CaBi3 has a bandgap of 0 eV. It is a metal.

The bandgap of Bi12O15Cl6 is about 2.54 eV.

The bandgap of BiPt is 0 eV, as it is metallic.

NaBi(WO4)2 is a wide-gap material with a bandgap of around 3.47 eV.

What is the bandgap of SrPd2Bi2? It has none, as it is a metal.

KPbBiSe3 (E_g = 0.58 eV) is a semiconductor.

The valence and conduction bands of Ba2FeBiS5 are separated by approximately 1.28 eV.

The accepted value for the bandgap of Bi4Ge3O12 is 4.1 eV.

With a bandgap of 3.04 eV, NaBi3O4Cl2 is a wide-gap material.

What is the bandgap of ZnBi12O20? It is 2.69 eV.